Table 8. Band gap of some solids
Material	E_g (eV)
H₄Pb₃C₄Br₄O₄	3.71
RbPb₂Cl₅	4.83
PbBi₂O₆	1.92
CsPb2Cl0.93Br4.07	3.88
Pb0.67La0.22TiO3	3.26
calcium orthoplumbate (Ca₂PbO₄)	2.94